| Compound | Band-gap energy (eV) |
|---|---|
| U₃Sb₄Co₃ | 0 |
| CeCo₃B₂ | 0 |
| CoC₂(SN)₂ | 3.2 |
| CoHf₂ | 0 |
| CrNbO₄ | 2.39 |
| NdCrO₃ | 3.1 |
| CrI₃ | 1.2 |
| CrOCl | 2.8 |
| Cr₂O₃ | 3.4 |
| CrSbSe₃ | 0.7 |